Table 5. Band gap of some solids
Material	$E_g$ (eV)
Cu2PbSiS4	1.69
Nb8Cu2O21	1.65
UCu2Si2	0
KCuCe2S6	1.8